Band gap
- LaZn₃P₃: 0.4 eV
- AlLa₃: 0 eV
- LaCuSb₂: 0 eV
- LaSbSe₂O: 1.0 eV